ErCrO3 exhibits a gap of 3.28 eV.

Take the gap of Er3GaS6 to be around 3.08 eV.

What is the gap of NaEr(MoO4)2? It is approximately 3.69 eV.

The gap of ErV2BiO8 is approximately 2.63 eV.

ErMo6Se8 is a metallic conductor, and has no gap.

The gap in ErPdSb amounts to 0.28 eV.

DyMn2O5 is a semiconductor with a gap of around 1.78 eV.

TlDyP2Se6 exhibits a gap of approximately 2.03 eV.

The gap in CsDyZnS3 amounts to 3.84 eV.

$E_g$(CsZnDyTe3) = 2.12 eV.